Ba₃Zr₂S₇ is a semiconductor. Its forbidden gap is around 1.28 eV. Ti0.25Zr0.75 has a forbidden gap of 0 eV. It is a metal. What is the forbidden gap of Li₂ZrTeO₆? It is 4.06 eV. The forbidden gap of zirconium diiodide is approximately 0.1 eV. CsCuZrS₃ exhibits a forbidden gap of around 1.42 eV. Zr₃N₄ (I-43d) ($E_g$ = 1.6 eV) is a semiconductor.